| Crystal | E_g (eV) |
|---|---|
| Pu2C3 | 0 |
| PuS | 0.24 |
| PuRh2 | 0 |
| RbHgSbSe3 | 1.75 |